For Ga₅V₂, the forbidden gap is zero. Ba₂V₂O₇ possesses a forbidden gap of about 3.09 eV.